For IrMo3, the bandgap is zero. Ti0.625Mo0.375 is a metal, with no bandgap. The accepted value for the bandgap of MoH2Te2O8 is around 3.39 eV. The accepted value for the bandgap of InSbMoO6 is 2.9 eV.